What is the bandgap of PbFe₂Te₄? It is about 0.55 eV. ZnGa₂Te₄ has a wider bandgap (1.35 eV) than GeBi₄Te₇ (0.21 eV). The accepted value for the bandgap of GaSe0.7Te0.3 is about 1.79 eV.